Tb₂O₃ exhibits a bandgap of approximately 3.8 eV. The valence and conduction bands of Ba₂CaWO₆ are separated by 3.6 eV.